[measured] Te (P3121, film): Approximate frequency of the new Raman mode, assigned to Te-Se bond vibration, that appears when Se replaces part of the Te in Te-rich trigonal Te-Se (pure Te has its A1 and E modes at 123.1 and 142.2 cm-1): value = 175 cm-1
[measured] MgSiO3 (R-3): Wavenumber of the lower of two infrared O-H stretching bands with O-H nearly perpendicular to c that hydrogen adds to ilmenite-type MgSiO3 (akimotoite) holding 350 ppm by weight H2O as hydroxyl. The hydrogen came in as water during growth, so it may be paired with cation vacancies rather than be an isolated interstitial: value = 3300 cm-1
[measured] Ga2O3 (R-3c, film): Frequency of the lower A2u infrared TO phonon of corundum Ga2O3 with no Al; the reference for a series in which it rises as Al replaces Ga: value = 271.5 cm-1
[measured] Cs2TeCl6 (Fm-3m): Raman frequency of the T2g Cs translational lattice mode with all Cl replaced by Br (Cs2TeBr6), down from 49 cm-1 in pure Cs2TeCl6: value = 46 cm-1
[measured] GaN (P63mc, film, wurtzite, 300 K): phonon deformation potential a of E1(LO), per unit strain: value = -789 cm-1
[measured] Bi2Te2S (R-3m): Frequency of the lower of two infrared-active phonons seen in far-infrared reflectivity of Bi1.1Sb0.9Te2S (Bi2Te2S with 45% of the Bi replaced by Sb); the frequency itself, not a shift: value = 77.4 cm-1
[measured] ZnS (F-43m): Approximate frequency of the extra mode between the ZnS-like TO and LO modes with 83% of the S in ZnS replaced by Se, down from 325 cm-1 at 2% Se: value = 300 cm-1
[measured] InN (P63mc, film): E2(high) Raman frequency of an InN(0001) film under a compressive in-plane biaxial strain of -0.622% (tensile positive, relative to a = 3.5377 A). This is the frequency itself, not a shift; it rises with in-plane compression: value = 494.8 cm-1
[measured] C24H12 (P21/c): Frequency of the additional Ag Raman lattice mode that appears when coronene is compressed to 0.26 GPa and turns from the gamma to the beta polymorph (both P21/n); at ambient pressure the gamma form shows lattice modes at 60.5 and 89.6 cm-1: value = 42.6 cm-1
[measured] Ga2O3 (R-3c, film): Frequency of the second-highest Eu infrared TO phonon of corundum Ga2O3 with no Al; the reference for a series in which it rises as Al replaces Ga: value = 474.3 cm-1
[measured] GaP (F-43m, 300 K): Frequency of the AlP-like zone-centre TO mode that appears when Al replaces Ga in Ga1-xAlxP; approximate, and only weakly dependent on x from 0.15 to 0.80: value = 442 cm-1
[measured] GaP (F-43m, 20 K): Frequency of the local vibrational mode of dilute 11B in GaP, lying above the host's phonon bands, at 20 K: value = 571 cm-1
[measured] TiO2 (Pnma, powder): Wavenumber (approximate) of the strongest Raman band of cotunnite-type TiO2 compressed to 38(4) GPa at room temperature; the value at that pressure, not a shift: value = 252 cm-1
[measured] HgTe (F-43m, 300 K): Frequency (not a shift) of the strongest component of the HgTe-like TO phonon band in Hg1-xCdxTe with x = 0.28, at 300 K: value = 121.5 cm-1
[measured] NiO (Fm-3m, film, 10 nm, 15 K): In-plane polarized zone-centre TO phonon (the strong, upper component of the magnetically split pair) of NiO at -0.36% biaxial (001) strain (negative is compressive), at about 15 K; hardened from 404.5 cm-1 in a relaxed film: value = 414.4 cm-1
[measured] GaSb (F-43m, 5 K): frequency of the local vibrational mode of trace phosphorus (assigned by these authors to a low-symmetry P complex, and earlier to substitutional P): value = 325 cm-1